Experimental results

formula	unit cell (measured)
Cs0.84Rb0.16GaS2 (C2/c, 293 K)	a = 7.426 Å, b = 12.151 Å, c = 5.907 Å
Co3O4 (Fd-3m, powder, normal spinel)	a = 8.083 Å
C8H6Br2Cl2CuN4 (P21/c, 130 K)	a = 3.874 Å, b = 10.011 Å
Na2CaS2O8 (C2/c)	12.88 Å³ per atom
Ca2SiO4 (Pnma, powder, gamma orthorhombic, Pnma setting)	a = 11.214 Å, b = 6.758 Å, c = 5.076 Å
Re (P63/mmc, 295 K)	a = 2.761 Å, c = 4.456 Å
EuYCuSe3 (Pnma, powder)	a = 10.566 Å, b = 4.08 Å, c = 13.401 Å
Sr(SbO3)2 (P-31m)	a = 5.272 Å, c = 5.366 Å
W0.882Nb0.118O2.941 (P4/nmm, 298 K)	a = 5.296 Å, c = 3.853 Å
CsTmS2 (R-3m)	a = 4.022 Å, c = 23.941 Å
Zn10.63Co2.34 (I-43m, 293 K)	a = 8.955 Å
CsCrF4 (P-62m, 293 K)	a = 9.65 Å, c = 3.857 Å, 17.28 Å³ per atom
Na2AuSb (Cmcm)	a = 9.279 Å
Nd3Co13B2 (P6/mmm)	a = 5.072 Å, c = 10.784 Å, 13.35 Å³ per atom
USb2 (P4/nmm)	a = 4.272 Å, c = 8.741 Å, 26.59 Å³ per atom
K2PtBr6 (Fm-3m)	a = 10.35 Å, 30.80 Å³ per atom
MnFeAs (P-62m)	a = 6.263 Å, c = 3.544 Å, 13.38 Å³ per atom
HfCuGeAs (P4/nmm, powder)	a = 3.693 Å, c = 9.556 Å
BaAl2Si2 (Pnma, 90 K)	a = 10.081 Å, b = 4.227 Å, c = 10.874 Å, 23.17 Å³ per atom
MgB2 (P6/mmm)	a = 3.085 Å, c = 3.523 Å, 9.68 Å³ per atom
SiBH3CNCl5 (P21/m, 100 K)	18.13 Å³ per atom
ZrSe2 (P-3m1, 1T layered)	c = 6.131 Å
AlCl3 (C2/m)	a = 5.914 Å, b = 10.234 Å, c = 6.148 Å
BaCu4S3 (Cmcm)	a = 4.058 Å, b = 13.864 Å, c = 10.373 Å, 18.24 Å³ per atom
Rh3Tl2S2 (R-3m, 293 K)	c = 13.947 Å
Mg0.2Cd0.8CO3 (R-3c)	a = 4.864 Å, c = 16.068 Å
La3Cd2As6 (C2/m, 293 K)	24.46 Å³ per atom
U5Ge3 (P63/mcm)	a = 8.577 Å, c = 5.79 Å, 23.05 Å³ per atom
Pd2.956Au0.092Sn0.952 (Pm-3m)	a = 3.98 Å
Li3Ag (Fm-3m, powder)	a = 6.515 Å
SiO2 (P3121)	a = 4.916 Å, c = 5.409 Å, 12.58 Å³ per atom
C4H6N4O3S2 (P-1)	a = 5.318 Å, b = 9.065 Å, c = 9.43 Å